For PbSnS3, $E_g$ = 1.05 eV. RuS1.96 possesses a band gap of 1.38 eV. It takes around 4.4 eV to lift an electron across the band gap of SrGa2S4. The valence and conduction bands of Sb2S3 are separated by 1.7 eV.